Table 4. Band gap of some solids
Material	$E_g$ (eV)
Na2In2GeS6	3.17
KBi3S5	1.26
SrCuSF	3.1
diantimony trisulfide	1.7
Cu3AsS3	1.0
Pb9Sb8S21	1.5
Eu2ZnGe2S6O	2.35
Nd2SO2	4.28
BiCuSO	1.07
AgIn5S8	1.8